For LiSn, the band gap is zero.

What is the band gap of La₃Sn₅? It has none, as it is a metal.

Another example is Tl₄Sn₅S₁₂, with a band gap of 1.51 eV.

With a band gap of 1.88 eV, Ag₂BaSnS₄ is a semiconductor.

Cs2SnCl5.6Br0.4 is a wide-gap material whose band gap is 3.87 eV.

Ga₂Sn₂S₅'s band gap is around 2.14 eV.